For SnS0.34Se1.66, the bandgap is about 1.41 eV. The bandgap of CdSe is 1.74 eV. FePSe3 is known to have a bandgap of around 1.3 eV. Ag2SnSe3 is a semiconductor. Its bandgap is 0.81 eV. Li5GaSe4 has a wider bandgap (3.2 eV) than Ba2As2S4.8Se0.2 (1.92 eV).